The band gap in Sr2Sb2S3O2 amounts to about 2.44 eV. Sr2ZnGe2O7 is characterized by a band gap of 4.31 eV. SrTaO2N is a semiconductor whose band gap is around 2.1 eV. Another example is SrHfO3, with a band gap of 6.1 eV. Sr2CaMoO6 has a 2.7 eV band gap. Consider SrY2S4, which has a band gap of 3.1 eV.